composition, source, value [1/(Ohm cm)]
"Sn (I41/amd, 273 K): Electrical conductivity (inverse of resistivity) at 0 °C of 99.998% pure tin after the change from β-tin to the diamond structure (gray α-Sn); the value of the diamond phase itself, not a difference", lab-measured, 2090